Table 3. Bandgap of some solids
Material	E_g (eV)
K2Hg3Sn2S8	2.4
potassium metavanadate	3.1
Hg3K	0
KC6	0
KTaN2	2.5
K2Sn2S5	2.36